ThPS is a metallic conductor, and has no band gap. Cu2SiS3's band gap is about 2.56 eV.